KTaN2
Band gap: 2.5 eV

Sn3N4
Band gap: 1.55 eV

C16H22Cl6F2N2Sn
Band gap: 4.24 eV

Hg(CNO)2
Band gap: 4.4 eV

C7H8N2O2
Band gap: 2.49 eV

YN
Band gap: 1.5 eV